The band gap is 1.8 eV for InSb2S4Cl, 1.1 eV for BiS2, 2.3 eV for Rb6(PS5)(P2S10), 4.2 eV for CaGa2S4, 2.38 eV for Sr2SnS5 and 1.65 eV for EuS.